| Material | Forbidden gap (eV) |
|---|---|
| Al3Nb | 0 |
| Nb5OPt3 | 0 |
| Nb0.875Ti0.125 | 0 |
| NbGe2 | 0 |
| ScNbO4 | 4.8 |
| NbBe12 | 0 |
| CuNbN2 | 1.3 |
| DyNbO4 | 4.93 |
| NbO | 0 |
| Nb3Ga | 0 |